Gd4Ti(SeO)4
Band gap: 0.38 eV

LiIn2CuSe4
Band gap: 1.5 eV